Table 8. Band gap of some solids
Material	Eg (eV)
SrNi2P2	0
Ni2Mo3O8	1.7
ScNiSb	0.38
Ni2P	0
CeIn2Ni9	0
HoNiSb	0.15